Table 2. Band gap of some solids
Material	Eg (eV)
Tl2TeBr6	2.06
TiOBr	1.65